Laboratory data

compound & method & piezoelectric coefficient d33 [pC/N] \\
\hline
K3B6BrO10 (R3m, along c, on a single crystal) & experiment & 6.69 \\